Consider Ba3GeS5, which has a forbidden gap of approximately 3.0 eV. For Cu2HgGeS4, the forbidden gap is 1.6 eV. For niobium digermanide, the forbidden gap is zero. For Ge10Lu5Rh4, the forbidden gap is zero.